Ni50Mn35Sn15 (Fm-3m, cubic L2_1 Heusler (austenite)) by measurement -> magnetic order ferromagnetic
CeFe2Si2 (I4/mmm, a Pauli paramagnet) by measurement -> magnetic order none
EuPd3S4 (Pm-3, charge-ordered cubic palladium bronze) by measurement -> magnetic order antiferromagnetic
MnSe (P63mc, down to 2 K, by SQUID magnetometry, on a superlattice of 50 nm MnSe and 10 nm CdSe layers) by measurement -> magnetic order antiferromagnetic
Nd2O3 (P-3m1, ceramic, trigonal A-type, 0.28 K) by measurement -> magnetic order antiferromagnetic
BaV2Ni2O8 (R-3, of the Ni moments, by neutron diffraction, at low temperature, for Ni) by measurement -> magnetic order antiferromagnetic
FeHO2 (Cmc21) by measurement -> magnetic order antiferromagnetic
HoSnPt (P-62m, a spiral with k = (0.352, 0, 0.464), by neutron diffraction, at low temperature) by measurement -> magnetic order antiferromagnetic
Li3Ni2SbO6 (C2/m, with zigzag ferromagnetic chains in each honeycomb layer, at 1.5 K, by neutron diffraction, on a powder) by measurement -> magnetic order antiferromagnetic
CePdZn (Pnma, from magnetic data, at low temperature) by measurement -> magnetic order antiferromagnetic
FeV2O4 (I41/amd, at 4 K, by neutron diffraction, on a powder) by measurement -> magnetic order ferrimagnetic
Sr3NiPtO6 (R-3c, down to 0.04 K, by muon spin relaxation, on a powder) by measurement -> magnetic order none
Al12Dy3Ru4 (P63/mmc, of the Dy moments, for Dy) by measurement -> magnetic order antiferromagnetic
MnSnRh2 (Fm-3m) by measurement -> magnetic order ferromagnetic
Ba2Nd0.1Mn0.9MoO6 (Fm-3m, cubic rock-salt-ordered double perovskite, 1.5 K) by measurement -> magnetic order antiferromagnetic
Sr2Cu3(ClO2)2 (I4/mmm, with a small spontaneous ferromagnetic moment, by magnetisation measurements) by measurement -> magnetic order antiferromagnetic
Lu(Fe2Ge)2 (P42/mnm, in a canted pattern with k = (0, 0, 0), by neutron diffraction, at low temperature) by measurement -> magnetic order antiferromagnetic
Ho2Ni3Si5 (Ibam, of the Ho moments, down to 5 K, by magnetic susceptibility, for Ho) by measurement -> magnetic order antiferromagnetic
SmRu2Al10 (Cmcm, orthorhombic YbFe2Al10-type) by measurement -> magnetic order antiferromagnetic
La0.5Pr0.5Fe11.4Si1.6 (Fm-3c, cubic NaZn13 type) by measurement -> magnetic order ferromagnetic
Cu4GdIn (F-43m, of the Gd moments, with frustrated planes between the ordered ones, by neutron diffraction, on a powder, at low temperature, for Gd) by measurement -> magnetic order antiferromagnetic
HoSnPd2 (Fm-3m, in an fcc type-II pattern with an additional modulation, by neutron scattering, at low temperature) by measurement -> magnetic order antiferromagnetic